| Material | Bandgap (eV) |
|---|---|
| Ba2As2S4.8Se0.2 | 1.92 |
| NaSn2As2 | 0 |
| IrAsSb | 0.4 |
| As2Se3 | 2.1 |